Al0.9In1.1Se3 is known to have a gap of 2.3 eV. The gap of RbHfCuSe3 (1.2 eV) is narrower than that of TlErP2Se6 (2.13 eV). Going from Pb3Se2Br2 to Na2ZnGe2Se6, the gap rises from 1.48 eV to 2.36 eV. SnS0.34Se1.66 is known to have a gap of approximately 1.41 eV. Cs4HgSe4HO0.5 has a gap of 1.7 eV. With a gap of about 1.05 eV, CuCd2InSe4 is a semiconductor. What is the gap of CuCrSnSe4? It is 0.5 eV. Hg4BiSe2Cl5 is a semiconductor whose gap is approximately 2.53 eV.